Band gap
- Bi4ClI3O4: 1.81 eV
- Hg3AsSe4I: 2.13 eV
- Pb0.1Cd0.9I2: 2.96 eV
- Mo6Te6I2: 0 eV